Table 9. Bandgap of some solids
Material	Eg (eV)
strontium orthotitanate (Sr2TiO4)	3.52
ferric oxide	2.2
potassium chlorate (KClO3)	8.0
ytterbia	4.9
Ba3Sc2Cu2S2O5	3.27
dysprosium(III) oxide (Dy2O3)	5.0
magnesium monoxide (MgO)	7.8
BaZr0.84Fe0.16O3	3.0
Ba2ZrTiO6	3.3
Tb4Ti(SeO)4	0.33